C10H4N4S4 is a semiconductor whose forbidden gap is around 2.61 eV. The forbidden gap of YNiBC is 0 eV, as it is metallic. Consider C22H18NPCuI, which has a forbidden gap of about 2.3 eV. What is the forbidden gap of Al5C3N? It is around 2.2 eV.